V6O13
Band-gap energy: 0.12 eV

ZnV2O6
Band-gap energy: 2.09 eV